Measured properties

As measured, Mo5Si3 (I4/mcm) is found to have an elastic constant C33 of 390 GPa.

As measured, SiO2 (P3221, 296 K) is found to have an elastic constant C33 of 105.8 GPa.

Ti (P63/mmc, 300 K) was studied experimentally, and its elastic constant C33 equals 180.7 GPa.

As measured, Bi2Ga4O9 (Pbam, 295 K) is found to have an elastic constant C33 of 224.5 GPa.

As measured, CH4N2O (P-421m, 293 K) is found to have an elastic constant C33 of 54 GPa.

As measured, Ru (P63/mmc) is found to have an elastic constant C33 of 624 GPa.

KLiSO4 (P63, 295 K) was studied experimentally, and its elastic constant C33 equals 67 GPa.

TiB2 (P6/mmm, 300 K) was studied experimentally, and its elastic constant C33 equals 454.5 GPa.